composition	unit cell (lab-measured)
BMo2 (I4/mcm)	a = 5.547 Å, c = 4.739 Å, 12.15 Å³ per atom
Ho5Co4Si14 (P21/c)	16.06 Å³ per atom